[measured] CaGa6Te10 (R32, polycrystal, 96% dense, 295 K): mean speed of sound = 1.843 km/s
[measured] Cu3SbSe4 (I-42m, polycrystal, 96.6% dense, 295 K): mean speed of sound = 2.256 km/s
[measured] YbMg2Sb2 (P-3m1, polycrystal, 95% dense, 295 K): mean speed of sound = 2.786 km/s
[measured] CuInSe2 (I-42d, polycrystal, 295 K): mean speed of sound = 2.229 km/s
[measured] TaFeSb (F-43m, polycrystal, 300 K): mean speed of sound = 2.907 km/s
[measured] Be3Al2Si6O18 (P6/mcc): mean speed of sound = 6.043 km/s
[measured] CoCu2SnS2Se2 (I-42m, 97% dense, 295 K): mean speed of sound = 2.495 km/s